Measured properties

| compound | highest zone-centre phonon [cm⁻¹], lab-measured |
|---|---|
| Co0.2Zn0.8Fe2O4 (Fd-3m) | 682 |
| Sr2CoTeO6 (P21/c, powder, 295 K) | 753 |
| AsS (P21/c) | 376 |
| BaWO4 (I41/a, scheelite, 300 K) | 926 |
| Cs2UCl6 (P-3m1) | 311 |
| LiV2O5 (Cmcm, powder) | 1008 |
| CsLiMoO4 (F-43m) | 925 |
| Ge0.954Sn0.046 (Fd-3m, diamond-type random alloy) | 297.2 |
| ZrTe3 (P21/m, monoclinic ZrTe3, 300 K) | 215 |
| ZnCr2Se4 (Fd-3m, cubic normal spinel, 295 K) | 300 |
| TiCoO3 (R-3, powder) | 695 |
| BN (P63/mmc, hexagonal) | 1370 |
| KAsF6 (R-3, powder) | 703 |
| HgS (P3221) | 342 |
| C3H10Cl2N2O4 (P-1) | 3337 |
| RbCoF3 (Pm-3m) | 372.6 |
| PtS2 (P-3m1, film) | 343 |
| ScNi2SbO6 (R3, polycrystal) | 723 |
| YVO4 (I41/amd) | 891.1 |
| SmS (Fm-3m, black (divalent) phase, 295 K) | 185.5 |
| CsI (Pm-3m, give or take 1.7) | 63.7 |
| LuVO4 (I41/amd) | 901 |
| Ca(OH)2 (P-3m1) | 3620 |
| K2WO4 (C2/m, powder) | 927 |